HgO and K2SrTa2O7 have band gaps of 2.2 and 3.8 eV, respectively. Eg(Al2O3 (sapphire)) = 9.0 eV. For VAl(TeO4)2, Eg = 2.9 eV.